ScAu
Forbidden gap: 0 eV

Co2Sc
Forbidden gap: 0 eV

ScPt2
Forbidden gap: 0 eV

ScGa3
Forbidden gap: 0 eV